Measurements on H7C6S3N (P-1, 150 K) yield a unit cell of 11.5 Å³ per atom.
Measurements on C11H21 (P-1, 173 K) yield a unit cell of 8.0 Å³ per atom.
By experiment, one obtains for Pd0.98Te0.93Sb0.09 (P63/mmc) a unit cell of a = 4.14 Å, c = 5.65 Å.
By experiment, one obtains for CH5O4N3 (P21/c, 100 K) a unit cell of 9.0 Å³ per atom.
By experiment, one obtains for CeSi2Ir2 (I4/mmm) a unit cell of a = 4.09 Å, c = 10.17 Å, 17.0 Å³ per atom.
By experiment, one obtains for Mg2BBrN2 (C2/c, powder) a unit cell of a = 9.15 Å, b = 6.62 Å, c = 6.48 Å.
By experiment, one obtains for CeCoGeH (P4/nmm) a unit cell of a = 4.04 Å, c = 7.74 Å, 15.8 Å³ per atom.
By experiment, one obtains for Ba3Sn2P4 (P21/c) a unit cell of 30.6 Å³ per atom.
Measurements on Li2W2O7 (P-1) yield a unit cell of a = 5.06 Å, b = 7.05 Å, c = 8.29 Å.
By experiment, one obtains for Zn0.6Cd0.4Te (F-43m) a unit cell of a = 6.26 Å.
Measurements on NaMgF3 (Pnma, 150 K) yield a unit cell of a = 5.48 Å, b = 7.64 Å, c = 5.34 Å, 11.2 Å³ per atom.
Measurements on Sb2O3 (Fd-3m) yield a unit cell of a = 11.1 Å, 17.1 Å³ per atom.
By experiment, one obtains for (NH4)2OsBr6 (Fm-3m, 200 K) a unit cell of a = 10.35 Å.
Measurements on Mo2PbSe2O11 (P-1, 200 K) yield a unit cell of 14.8 Å³ per atom.
By experiment, one obtains for U2AsN2 (P-3m1) a unit cell of a = 3.83 Å, c = 6.74 Å.
Measurements on Cr2GaC (P63/mmc, powder, 295 K) yield a unit cell of a = 2.88 Å, c = 12.61 Å.